Some typical values of the forbidden gap are 1.2 eV for GdMnO₃, 8.1 eV for YPO₄, 2.7 eV for Sr₂ZnMoO₆, 4.18 eV for LiNb0.25Ta0.75O3, 1.6 eV for Ba₂LaBiO₆ and 3.22 eV for BiOCl.